Measured properties

Experiment gives Lu (P63/mmc) an elastic constant C11 of 86.23 GPa. Experiments find that SiO2 (P43212) has an elastic constant C11 of 59.4 GPa. Experiments find that Mg (P63/mmc, 300 K) has an elastic constant C11 of 59.28 GPa. Experiments find that Te (P3221) has an elastic constant C11 of 33 GPa. Experiment gives Al0.6Sc0.4N (P63mc, film, wurtzite) an elastic constant C11 of 294 GPa. Experiment gives MoNbV (Im-3m) an elastic constant C11 of 342.3 GPa. Experiments find that ZrC (Fm-3m, roughly, at room temperature, from phonon dispersion curves) has an elastic constant C11 of 470 GPa. Experiment gives TiCo (Pm-3m) an elastic constant C11 of 203 GPa. Experiment gives HgSe (F-43m, 300 K) an elastic constant C11 of 59.5 GPa. Experiments find that ZrAl3 (I4/mmm, 295 K) has an elastic constant C11 of 208.8 GPa. Experiment gives NaBrO3 (P213, 77 K) an elastic constant C11 of 63.5 GPa. Experiment gives Fe2SiO4 (Pnma) an elastic constant C11 of 173.6 GPa. Experiment gives CoSi (P213, 300 K) an elastic constant C11 of 345.3 GPa. Experiment gives LiNbO3 (R3c, 296 K) an elastic constant C11 of 198.8 GPa. Experiments find that SnO2 (P42/mnm) has an elastic constant C11 of 262 GPa. Experiment gives CeRu2Si2 (I4/mmm, tetragonal ThCr2Si2-type, 300 K) an elastic constant C11 of 214.5 GPa. Experiments find that MgSiO3 (Pbca) has an elastic constant C11 of 216 GPa. Experiments find that Mo3Sb5.5Te1.5 (Im-3m, cubic, 300 K) has an elastic constant C11 of 191 GPa. Experiment gives UO2 (Fm-3m) an elastic constant C11 of 389.3 GPa. Experiments find that AgGaSe2 (I-42d) has an elastic constant C11 of 80.1 GPa. Experiments find that Al0.8Co6.32W0.88 (Pm-3m, 5 K) has an elastic constant C11 of 271 GPa. Experiment gives YNi2B2C (I4/mmm, 77 K) an elastic constant C11 of 279.4 GPa. Experiments find that Bi12TiO20 (I23, 295 K) has an elastic constant C11 of 125 GPa. Experiments find that Nb (Im-3m, 300 K) has an elastic constant C11 of 246 GPa. Experiments find that KMgF3 (Pm-3m, 298 K) has an elastic constant C11 of 138.5 GPa. Experiment gives Bi2Fe4O9 (Pbam, 295 K) an elastic constant C11 of 106.7 GPa. Experiment gives Ar (Fm-3m, 82 K) an elastic constant C11 of 2.33 GPa. Experiment gives Mg3Al2Si3O12 (Ia-3d, garnet) an elastic constant C11 of 296.2 GPa. Experiments find that TmZn (Pm-3m, 300 K) has an elastic constant C11 of 103 GPa. Experiments find that MnO (Fm-3m) has an elastic constant C11 of 222 GPa. Experiment gives Ne (Fm-3m, 24.3 K) an elastic constant C11 of 1.17 GPa. Experiments find that MnF2 (P42/mnm, 295 K) has an elastic constant C11 of 101.9 GPa.